Measured properties

Sn (I41/amd, film, 1 K): Relative shift with hydrostatic pressure, d ln(ω)/dP, of the singularity at 10.6 meV in the phonon spectrum of β-Sn, between 0 and about 10 kbar at 1 K (positive means stiffening on compression; uncertainty about 12%) | experimental | value 4 1e-6 1/bar
YSnPd2 (Fm-3m, polycrystal): Fractional rate at which the superconducting transition temperature of YPd2Sn falls under hydrostatic pressure, -dlnTc/dP (positive means Tc decreases), from a linear fit up to about 20 kbar; Tc is 4.92 K at ambient pressure; uncertainty 0.43e-6 per bar | experimental | value 4.61 1e-6 1/bar
Sn (I41/amd, film, 1 K): Relative shift with hydrostatic pressure, d ln(ω)/dP, of the singularity at 14.2 meV in the phonon spectrum of β-Sn, between 0 and about 10 kbar at 1 K (positive means stiffening on compression; uncertainty about 13%) | experimental | value 3.9 1e-6 1/bar
Sn (I41/amd, film, 1 K): Relative shift with hydrostatic pressure, d ln(ω)/dP, of the highest singularity, at 17.4 meV, in the phonon spectrum of β-Sn, between 0 and about 10 kbar at 1 K (positive means stiffening on compression; uncertainty about 20%) | experimental | value 4 1e-6 1/bar